| Material | Bandgap (eV) |
|---|---|
| CeCoSi3 | 0 |
| RuSi0.5Ge0.5 | 0.2 |